AgCrSe2
Bandgap: 0.5 eV

Cr2B
Bandgap: 0 eV

CrPS4 (C2)
Bandgap: 2.0 eV

CrI3
Bandgap: 1.2 eV

Sb1.97Cr0.03Te3
Bandgap: 0.17 eV

SrCrO4
Bandgap: 2.44 eV